{"formula": "LuH3 (P-3c1, powder, trigonal, 300 K)", "source": "experimental", "unit cell": "a = 6.17 Å, c = 6.42 Å"}
{"formula": "HoTaO4 (C2/c, powder)", "source": "experimental", "unit cell": "b = 10.94 Å"}
{"formula": "NaInW2O8 (P2/c)", "source": "experimental", "unit cell": "12.3 Å³ per atom"}
{"formula": "Fe1.8432Al0.1568O3 (R-3c)", "source": "experimental", "unit cell": "a = 5.02 Å, c = 13.75 Å"}
{"formula": "NbTe2 (P-3m1, monolayer, 1T, undistorted 1 x 1 cell)", "source": "experimental", "unit cell": "a = 3.64 Å"}
{"formula": "BaFe2S2.53Se0.46 (Cmcm, 6 K)", "source": "experimental", "unit cell": "a = 8.79 Å, b = 11.25 Å, c = 5.29 Å"}
{"formula": "Ta6S (P-1)", "source": "experimental", "unit cell": "17.3 Å³ per atom"}
{"formula": "C28H26Si2 (P-1, 296 K)", "source": "experimental", "unit cell": "a = 6.19 Å, b = 6.82 Å, c = 16.53 Å"}
{"formula": "HoCuSeO (P4/nmm)", "source": "experimental", "unit cell": "c = 8.7 Å"}
{"formula": "Ba3MnSb2O9 (C2/c, 6-layer polytype, powder, 20 K)", "source": "experimental", "unit cell": "a = 5.88 Å, b = 10.19 Å, c = 14.55 Å"}
{"formula": "SiO2 (P42/mnm)", "source": "experimental", "unit cell": "a = 4.18 Å, c = 2.67 Å, 7.8 Å³ per atom"}
{"formula": "Ba3Ge2N2 (P21/m)", "source": "experimental", "unit cell": "25.8 Å³ per atom"}
{"formula": "TlInS2 (P63/mmc)", "source": "experimental", "unit cell": "a = 3.83 Å, c = 14.88 Å"}
{"formula": "Nb2SB (P63/mmc, powder, 293 K)", "source": "experimental", "unit cell": "a = 3.33 Å, c = 11.55 Å"}
{"formula": "ZrSe2 (P-3m1, 1T layered)", "source": "experimental", "unit cell": "c = 6.14 Å"}
{"formula": "Li2ZnGeSe4 (Pc, 296 K)", "source": "experimental", "unit cell": "23.1 Å³ per atom"}